ZrSnS3
Band gap: 1.16 eV

PbGa4S7
Band gap: 3.08 eV

Gd2SO2
Band gap: 4.6 eV

silver sulphite (Ag2SO3)
Band gap: 3.31 eV

Dy3GaS6
Band gap: 2.8 eV

ytterbium(III) sulfide (Yb2S3)
Band gap: 2.38 eV

Na0.75Cu0.25In5S8
Band gap: 1.85 eV

CdEr2S4
Band gap: 1.8 eV

Y4Si3S12
Band gap: 2.5 eV

GdScS3
Band gap: 2.1 eV